Values from experiment

CuCo2S4 (Fd-3m, powder, 295 K) by measurement -> unit cell a = 9.463 Å
Bi3B5O12 (Pnma) by measurement -> unit cell a = 6.532 Å, b = 7.733 Å, c = 18.566 Å, 11.72 Å³ per atom
SiBr4 (P21/c, 271 K) by measurement -> unit cell a = 10.285 Å, b = 6.763 Å, c = 10.377 Å
Ba3V0.3Cr1.7O8 (R-3m, 200 K) by measurement -> unit cell a = 5.738 Å, c = 21.363 Å